Ca5Mg4(VO4)6 (Eg = 2.59 eV) is a semiconductor. CaCd2P2 (Eg = 1.58 eV) is a semiconductor. CaCuO2's forbidden gap is 1.5 eV. For Ca5Bi2(NH)2, the forbidden gap is approximately 0.94 eV.